With a gap of 0.61 eV, InAs0.76P0.24 is a semiconductor. Na3In2P3 is a semiconductor whose gap is around 1.27 eV.